Hg3S2I2
Band gap: 2.25 eV

Ag2HgSnS4
Band gap: 1.38 eV

Hg2GeTe4
Band gap: 0.4 eV

HgCl2
Band gap: 4.4 eV

BaHgSnS4
Band gap: 2.77 eV

KHg
Band gap: 0 eV